Nb2Sn2O7
Band gap: 2.3 eV

La3InO
Band gap: 0 eV

Na2SnO3
Band gap: 4.2 eV

NaSc(SeO3)2
Band gap: 5.5 eV